NiZr is metallic, so its bandgap is 0 eV. LaNi2AsN has a bandgap of 0 eV. It is a metal.